Measured properties

## AgCrS2 (R3m, at 1.5 K, by neutron diffraction, on a powder, for Cr)
Experimental results
ordered moment: 2.66 μB

## Ba2NiOsO6 (Fm-3m, powder, for Os, 5 K)
Experimental results
ordered moment: 0.3 μB

## Ba2CoO4 (P21/c, monoclinic, for Co, 5 K)
Experimental results
ordered moment: 2.69 μB

## LaMnO3 (Pnma, powder, orthorhombic perovskite, for Mn)
Experimental results
ordered moment: 3.87 μB

## DyCu1.8Ni0.2Si2 (I4/mmm, for Dy)
Experimental results
ordered moment: 6 μB

## Pr2Fe2Se2O3 (I4/mmm, powder, for Fe)
Experimental results
ordered moment: 3.36 μB

## PrCo2Si2 (I4/mmm, at 4.2 K, by neutron diffraction, on a powder, for Pr)
Experimental results
ordered moment: 3.19 μB

## O7Ru2Yb2 (Fd-3m, at 40 K, by neutron diffraction, on a powder, for Ru)
Experimental results
ordered moment: 1.3 μB

## Tb3Co11B4 (P6/mmm, for Tb)
Experimental results
ordered moment: 7.9 μB

## CeAs (Fm-3m, at a low temperature, for Ce)
Experimental results
ordered moment: 0.85 μB

## FeF2 (P42/mnm, rutile, for Fe)
Experimental results
ordered moment: 3.93 μB

## EuCu2Sb2 (P4/nmm, give or take 0.15, at 0.4 K, by neutron diffraction, on a powder, for Eu)
Experimental results
ordered moment: 7.08 μB